With a band gap of 2.7 eV, ZnSe is a semiconductor.

YbFe4P12 is a metal (Eg = 0 eV).

Consider YbS, which has a band gap of 1.0 eV.

CdYb2S4 has a 2.5 eV band gap.

For YbNi4As2, the band gap is zero.

What is the band gap of YbFe4Sb12? It has none, as it is a metal.